Some typical values of the band gap are 2.42 eV for RbEr2AsS7 and 2.21 eV for Rb3Ta2AsS11.